CuGaSe0.75Te1.25 possesses a band gap of around 1.44 eV. LiGaS2 exhibits a band gap of 4.15 eV. The band gap of CuGaS0.5Se1.5 is about 1.87 eV. In0.8Ga1.2HgSe4 ($E_g$ = 1.89 eV) is a semiconductor. How wide is the band gap in GaAs0.5Sb0.5? It's about 0.81 eV. Sr2GeGa2S6O possesses a band gap of about 3.15 eV.